What is the band gap of Sc3FeC4? It has none, as it is a metal. What is the band gap of LaFe4P12? It has none, as it is a metal. Ta7Fe3B8 has a band gap of 0 eV. It is a metal. The valence and conduction bands of PbFe0.5Nb0.5O3 are separated by 2.67 eV. FeGa5U is a metal (E_g = 0 eV). It takes 0.32 eV to lift an electron across the band gap of iron tetraphosphide.